composition & method & refractive index \\
\hline
NiO (Fm-3m, film, 40 nm, at 1000 nm, cubic rock salt) & experiment & 2.42 \\